{"formula": "Sr3Fe2(ClO2)2 (I4/mmm)", "source": "experimental", "unit cell": "a = 4.01 Å, c = 22.65 Å"}
{"formula": "C6H12O2N2S (P-1, 296 K)", "source": "experimental", "unit cell": "8.89 Å³ per atom"}
{"formula": "EuAu4.75In1.25 (I4/mmm)", "source": "experimental", "unit cell": "a = 7.161 Å, c = 5.527 Å"}
{"formula": "EuSnP (P4/nmm, tetragonal NbCrN-type)", "source": "experimental", "unit cell": "a = 4.27 Å, c = 8.76 Å"}